Laboratory data

Pb3O4 (P42/mbc, powder): Sn content x in Pb2(Pb1-xSnx)O4 at and above which the structure at ambient conditions is lowered from the tetragonal P42/mbc of pure Pb3O4 to its orthorhombic subgroup Pbam (x = 0.3 is one Pb atom in 10 replaced). It is the upper edge of a miscibility gap reported for 0 < x < 0.3, not a continuous transition by measurement -> value 0.3 Sn fraction x of the six-fold Pb site